The band gap is 2.87 eV for CdSnSCl₂, 2.49 eV for CdAg₂(PS₃)₂, 2.67 eV for CsCdTbSe₃, 2.5 eV for Zn0.07Cd0.93S, 3.8 eV for Sr₂CdTeO₆, 1.8 eV for CdEr₂S₄, 4.39 eV for Cd₃Se₃O₁₀, 2.42 eV for CdS (wurtzite), 2.95 eV for Al₂CdSe₄ and 2.61 eV for Zn0.92Cd0.08Se.